Fe3Si is metallic, so its gap is 0 eV. What is the gap of FeGa2.634Al0.366? It is approximately 0.4 eV. The gap of Ga4Fe3 is 0 eV, as it is metallic. With a gap of about 1.9 eV, ZnFe2O4 is a semiconductor.